Li3AlN2 (Eg = 4.4 eV) is a wide-gap material. YbAl3 is metallic, so its bandgap is 0 eV.